The bandgap is 0.8 eV for Rh2S3, 0 eV for Rh, 1.6 eV for LaRhO3, 0 eV for RhZr, 0 eV for Cr3Rh, 0 eV for Ti2Rh, 0 eV for UAlRh, 0 eV for Rh5Y, 0 eV for GdRh3C and 0 eV for La3Rh4Pb13.